Experimental results

Experiment gives Co0.75Mn0.25B (Pnma) a saturation moment per atom of 0.2646 μB. Experiment gives Mn0.88Ni2.01Sb (Fm-3m, 5 K) a saturation moment per atom of 0.9196 μB. Experiments find that MnCo2Si (Fm-3m, 5 K) has a saturation moment per atom of 1.195 μB. Experiment gives Th2Fe17C0.3 (R-3m, 5 K) a saturation moment per atom of 1.578 μB. Experiments find that Sc0.85Nb0.15Fe2 (P63/mmc, 4 K) has a saturation moment per atom of 0.8233 μB. Experiments find that ScFe2 (P63/mmc, powder, 4 K) has a saturation moment per atom of 0.7733 μB. Experiments find that Sm0.076923Fe0.438462Ga0.484615 (Immm, 5 K) has a saturation moment per atom of 0.85 μB. Experiments find that Fe3Ge (P63/mmc, hexagonal DO19, 5 K) has a saturation moment per atom of 1.637 μB. Experiment gives Co2FeSn (Fm-3m, film, 5 K) a saturation moment per atom of 1.295 μB. Experiment gives MnPd5P (P4/mmm, powder, anti-CeCoIn5-type tetragonal, 2 K) a saturation moment per atom of 0.5714 μB. Experiment gives HoInCo4 (F-43m, 5 K) a saturation moment per atom of 0.9067 μB. Experiments find that Mn0.6Co0.4NiSi (Pnma, 5 K) has a saturation moment per atom of 0.5662 μB. Experiment gives UCu2Si2 (I4/mmm, 2 K) a saturation moment per atom of 0.35 μB. Experiments find that Nd2MnGaO6 (Pnma, 5 K) has a saturation moment per atom of 0.608 μB. Experiments find that La(CoAs)2 (I4/mmm, 2 K) has a saturation moment per atom of 0.2 μB. Experiments find that Ba2CoGe2O7 (P-421m, in the basal plane, 4 K) has a saturation moment per atom of 0.275 μB.